Measured properties

| formula | unit cell, experimental |
|---|---|
| Zn0.97Cr0.03S (P63mc, nanostructure) | a = 3.799 Å |
| C28H16S2 (P21/c, 113 K) | a = 12.339 Å, b = 4.748 Å, c = 16.949 Å |